Forbidden gap
- SnPbO₃: 2.8 eV
- Pb₃Nb₄O₁₃: 2.95 eV
- PbBi₄Te₇: 0.2 eV
- Pb₃Nb₂O₈: 2.72 eV